Laboratory data

Task: give the experimental result for TiNbAlC (P63/mmc).
Answer: unit cell a = 3.077 Å, c = 13.79 Å

Q: What unit cell has been measured for CsPrP4O12 (P21)?
A: 15.87 Å³ per atom.

Q: What unit cell has been measured for EuHoCuSe3 (Pnma, powder)?
A: a = 10.518 Å, b = 4.071 Å, c = 13.39 Å.

Task: give the experimental result for Zr3N4 (I-43d, powder).
Answer: unit cell a = 6.74 Å

Task: give the experimental result for LuNiSn4 (C2/m, 293.15 K).
Answer: unit cell a = 8.715 Å, b = 8.778 Å, c = 14.044 Å

Q: What unit cell has been measured for Sr2HoReO6 (P21/c, powder)?
A: b = 5.821 Å.

Task: give the experimental result for ZnSnSb2 (I-42d, powder, 295 K).
Answer: unit cell a = 6.284 Å, c = 12.556 Å

Task: give the experimental result for SmTaO4 (P2/c).
Answer: unit cell a = 5.207 Å, b = 5.554 Å, c = 5.395 Å

Task: give the experimental result for Sr3.00N0.92O0.060Sb1.00 (Pm-3m).
Answer: unit cell a = 5.173 Å

Q: What unit cell has been measured for CaZnSi2O6 (C2/c)?
A: 11.18 Å³ per atom.

Task: give the experimental result for TmFe4Cu3O12 (Im-3, 300 K).
Answer: unit cell a = 7.309 Å, 9.76 Å³ per atom

Task: give the experimental result for C14H10F2N3 (P21/m, 200 K).
Answer: unit cell 10.30 Å³ per atom

Q: What unit cell has been measured for EuCu2As2 (I4/mmm, 295 K)?
A: a = 4.233 Å, c = 10.168 Å.

Q: What unit cell has been measured for Nb0.555Mn0.498Co1.947 (Fd-3m)?
A: a = 6.714 Å.

Task: give the experimental result for C4H3N3 (Pc, 158 K).
Answer: unit cell a = 5.723 Å, b = 3.696 Å, c = 10.244 Å

Task: give the experimental result for Pd0.845Zr0.155 (Fm-3m).
Answer: unit cell a = 3.946 Å

Task: give the experimental result for Y4NiMg (F-43m).
Answer: unit cell a = 13.676 Å

Task: give the experimental result for EuC10 (Im-3).
Answer: unit cell a = 10.949 Å, 9.94 Å³ per atom

Task: give the experimental result for NdTlS2 (R-3m).
Answer: unit cell a = 4.129 Å, c = 22.22 Å

Q: What unit cell has been measured for SnH4 (C2/c, powder, 5 K)?
A: a = 8.874 Å, b = 4.547 Å, c = 8.757 Å.

Q: What unit cell has been measured for Na2ThS3O18 (P21/c)?
A: 15.35 Å³ per atom.

Q: What unit cell has been measured for TmAgSn (P63mc)?
A: a = 4.654 Å, c = 7.266 Å.

Q: What unit cell has been measured for Cu2HgSnS4 (I-42m, 296 K)?
A: a = 5.58 Å, c = 10.86 Å.

Task: give the experimental result for AgCrP2Se6 (C2/m, powder, 295 K).
Answer: unit cell a = 6.311 Å, b = 10.932 Å, c = 6.999 Å

Task: give the experimental result for Ba4ErRu3O12 (R-3m, powder).
Answer: unit cell a = 5.856 Å, c = 29.014 Å

Q: What unit cell has been measured for SmZnPO (R-3m)?
A: a = 3.948 Å.

Task: give the experimental result for C8H6N4S (P-1, 153 K).
Answer: unit cell 10.72 Å³ per atom

Task: give the experimental result for ErHO (Fm-3m).
Answer: unit cell a = 5.247 Å

Q: What unit cell has been measured for GdY3(FeO3)4 (Pnma)?
A: b = 7.645 Å, c = 5.303 Å.

Task: give the experimental result for Hg(AsO3)2 (P-31m, 293 K).
Answer: unit cell a = 4.85 Å, c = 4.985 Å

Q: What unit cell has been measured for Na3EuC3O9 (Ama2)?
A: a = 9.942 Å, b = 11.024 Å, c = 7.147 Å, 12.24 Å³ per atom.

Task: give the experimental result for Ba2Zn(BO3)2 (Pca21).
Answer: unit cell a = 15.068 Å